The band gap of SbI3(S8)3 is 2.52 eV. EuCu2SiS4 possesses a band gap of 2.36 eV. SnS1.6Se0.4 possesses a band gap of 1.9 eV. The valence and conduction bands of Li4MgGe2S7 are separated by 4.12 eV. Plutonium monosulphide (PuS) is known to have a band gap of approximately 0.24 eV. The band gap in KLaGeS4 amounts to 3.4 eV. Consider Ba2ZnS3, which has a band gap of 3.18 eV. The band gap is 3.92 eV in KSrPS4, against 1.63 eV in Tl2Au4S3. Zn0.1Cd0.9Te0.1S0.9 possesses a band gap of 2.16 eV.